With a forbidden gap of 1.1 eV, InSbSe3 is a semiconductor. Sr2Sb2Se3O2 has a forbidden gap of 1.72 eV. SbF3 (E_g = 4.3 eV) is a wide-gap material. Take the forbidden gap of Ca2Sb2O7 to be around 4.02 eV. What is the forbidden gap of LaSbSe2O? It is 1.0 eV. The valence and conduction bands of Cs3Bi1.34Sb0.66Br9 are separated by approximately 2.49 eV. The forbidden gap is 2.44 eV in Y2GdSbO7, against 2.05 eV in Cs(SbS2)2. CeSbSe2O has a 0.6 eV forbidden gap. With a forbidden gap of about 0.53 eV, TaFeSb is a semiconductor.